Band gap
- Cd3P2: 0.55 eV
- CdCl2: 6.4 eV